Values from experiment

Experiments find that YbZn11 (I41/amd) has a melting point of 1030 K. Experiment gives TeF4 (P212121) a melting point of 402 K. Experiment gives CuInP2Se6 (P-31c) a melting point of 915 K. Experiments find that AlRh (Pm-3m) has a melting point of 2330 K.